| composition | unit cell, experimental |
|---|---|
| Pr2SnS5 (Pbam, 293 K) | a = 7.819 Å, b = 11.214 Å, c = 3.946 Å, 21.63 Å³ per atom |
| YNi0.25Co3.75Si (P6/mmm, 295 K) | a = 4.946 Å, c = 3.922 Å |
| LiCo0.25Mn1.75O4 (Fd-3m) | a = 8.194 Å |
| BaSn2S3 (P21/m) | 26.70 Å³ per atom |
| EuGe3 (P63/mmc, powder, 293 K) | a = 6.409 Å, c = 4.953 Å |
| Os2C7O7 (C2/c) | 15.67 Å³ per atom |
| CeCo4B4 (P42/nmc) | a = 5.06 Å, c = 7.12 Å, 10.13 Å³ per atom |
| SrFeH8C6N8 (P21/c, 300 K) | 12.61 Å³ per atom |
| CrB (Cmcm) | a = 2.978 Å, b = 7.87 Å, c = 2.935 Å |
| FePd (Fm-3m) | a = 3.8 Å |
| FeH8C5Br4N3 (P21/c, 295 K) | 15.27 Å³ per atom |
| Ag3F4 (P21/c, powder, monoclinic Na2AgF4-type, P21/c setting) | a = 3.56 Å, b = 9.879 Å, c = 6.806 Å |
| Ca6Si2H6O13 (P3) | a = 10.035 Å, c = 7.499 Å, 12.11 Å³ per atom |
| Na2Se (Fm-3m) | a = 6.823 Å, 26.47 Å³ per atom |
| C7H5Cl2NO (Cc, 213 K) | 12.56 Å³ per atom |
| La1.9Ba0.1NiO4 (I4/mmm) | a = 3.858 Å, c = 12.727 Å |
| SbAs (R-3m) | a = 4.026 Å, c = 10.837 Å |
| HCSO3F3 (P21/c, 173 K) | 12.92 Å³ per atom |
| ScCu (Pm-3m) | a = 3.257 Å |
| NaMgF3 (Pnma, 275 K) | a = 5.487 Å, b = 7.664 Å, c = 5.358 Å, 11.27 Å³ per atom |
| C22H8NiO6S12 (P21/c, 290 K) | 14.38 Å³ per atom |
| TaSb2 (C2/m, powder) | a = 10.22 Å, b = 3.64 Å, c = 8.29 Å |
| Ba1.54Sr2.46BiTbB4O13 (P63/mmc, hexagonal oxyborate, 300 K) | a = 5.365 Å, c = 26.066 Å |
| TiS2 (P-3m1, powder) | c = 5.69 Å |